Terbium dodecaboride (TbB₁₂) is metallic, so its band gap is 0 eV. YCrB₄ is a narrow-gap material. Its band gap is around 0.2 eV. YOs₃B₂ has no band gap: it is a metal. ErB₄Rh₄ is a metal, with no band gap. Nb₃B₄ is a metallic conductor, and has no band gap. For vanadium monoboride (VB), the band gap is zero.